Laboratory data

Experiments find that GdNbO4 (C2/c, powder, monoclinic fergusonite, UV-vis diffuse reflectance) has a band gap of 4.93 eV.